Bi2InNbO7 has a wider energy gap (2.7 eV) than AgBi3S5 (0.6 eV).

Cs3Bi0.96Sb1.04Br9 is a semiconductor. Its energy gap is about 2.47 eV.

Take the energy gap of Ge(BiTe2)2 to be approximately 0.2 eV.

Cs3Bi2Br4.44I4.56's energy gap is around 2.13 eV.

BiSnSbO6 is known to have an energy gap of approximately 2.83 eV.